Table 3. Band gap of some solids
Material	$E_g$ (eV)
ZnGeGaN₃	3.03
CuGe₂P₃	0.9
Cu₂ZnGeSe₄	1.63
UGe₃	0
Li₃Ge₃Se₆	2.08
Ge0.946Sn0.054	0.61
RbTaGeS₅	1.92
Eu₃Ag₂Ge₂Se₈	2.0
BaHgGeSe₄	2.49
CsSmGeSe₄	2.2